Measured properties

Researchers measured ThTi2O6 (C2/c) and found that its unit cell is 12.07 Å³ per atom.

When LaFeO3 (Pnma, powder, orthorhombic perovskite, Pnma setting, 300 K) is measured, the unit cell is a = 5.56 Å, b = 7.85 Å, c = 5.56 Å.

When K2CuH6C6N4O9 (P21/c, 100 K) is measured, the unit cell is 12.15 Å³ per atom.

Researchers measured Li2Ca2Ta3O10 (I4/mmm) and found that its unit cell is a = 3.893 Å, c = 26.591 Å, 11.85 Å³ per atom.

When CdC2O4 (P21/c, 293 K) is measured, the unit cell is 11.66 Å³ per atom.

Researchers measured P2PbO6 (P21/c) and found that its unit cell is 13.91 Å³ per atom.

When Na3Co2SbO6 (C2/m, powder) is measured, the unit cell is a = 5.365 Å.

Researchers measured SrAg2 (Imma) and found that its unit cell is a = 4.817 Å, b = 7.71 Å, c = 8.263 Å, 25.57 Å³ per atom.

Researchers measured CuPH5O5 (P212121, 193 K) and found that its unit cell is a = 6.691 Å, b = 7.373 Å, c = 8.955 Å, 9.20 Å³ per atom.

Researchers measured Co1.068Pt0.932 (P4/mmm, film) and found that its unit cell is c = 3.69 Å.

Researchers measured Hg3Bi2(SCl4)2 (C2/m) and found that its unit cell is a = 12.938 Å, b = 7.383 Å, c = 9.261 Å.

Researchers measured H5C5SNO (Pna21, 294 K) and found that its unit cell is a = 22.574 Å, b = 3.927 Å, c = 6.626 Å, 11.30 Å³ per atom.

Researchers measured CrTe0.85Sb0.15 (P63/mmc) and found that its unit cell is a = 3.999 Å, c = 6.106 Å.

Researchers measured ScRuSi (Pnma, orthorhombic Co2P-type (TiNiSi-type), 300 K) and found that its unit cell is a = 6.622 Å, b = 4.1 Å, c = 7.044 Å.

When Ho5Ni2Sb (I4/mcm) is measured, the unit cell is a = 7.579 Å, c = 13.286 Å, 23.85 Å³ per atom.

Researchers measured Li16Nb2N8O (R-3) and found that its unit cell is c = 25.484 Å.

Researchers measured C6H11O4N (C2, 292 K) and found that its unit cell is 8.92 Å³ per atom.

Researchers measured Cu5Sn2Te7 (C2, powder) and found that its unit cell is a = 13.544 Å, b = 6.044 Å, c = 9.577 Å.

Researchers measured CrHg5O6 (C2/c, powder) and found that its unit cell is a = 11.25 Å, b = 11.63 Å, c = 6.595 Å.

When Na2ZnSiO4 (Pc) is measured, the unit cell is a = 5.24 Å.

Researchers measured LuPd (Pm-3m) and found that its unit cell is a = 3.415 Å, 19.91 Å³ per atom.

Researchers measured K3MoPO7 (C2/m, 293 K) and found that its unit cell is 15.26 Å³ per atom.

When CeIrSi3 (I4mm) is measured, the unit cell is a = 4.252 Å, c = 9.715 Å.

When Sm3SiS6Cl (Pnma, 293 K) is measured, the unit cell is a = 12.3 Å, b = 10.29 Å, c = 16.061 Å, 23.10 Å³ per atom.

Researchers measured Gd2MoSe3O12 (P-1, 293 K) and found that its unit cell is 13.41 Å³ per atom.

Researchers measured Sr5As3H (P63/mcm) and found that its unit cell is a = 8.917 Å, c = 7.302 Å.

Researchers measured MoTe2 (Pmn21, powder, orthorhombic Td, 100 K) and found that its unit cell is a = 3.474 Å, b = 6.328 Å, c = 13.884 Å.

Researchers measured C2H4N4 (P21/c, 200 K) and found that its unit cell is a = 3.787 Å, b = 12.409 Å, c = 9.118 Å.

When LaPb3 (Pm-3m) is measured, the unit cell is a = 4.906 Å, 29.52 Å³ per atom.

When Rb2LaNb2ClO7 (P4/mmm) is measured, the unit cell is a = 3.887 Å, c = 14.91 Å, 17.33 Å³ per atom.

Researchers measured NbCl4 (C2/m, powder) and found that its unit cell is c = 8.128 Å.

When Na2Cd3Si3O10 (C2/c) is measured, the unit cell is 12.45 Å³ per atom.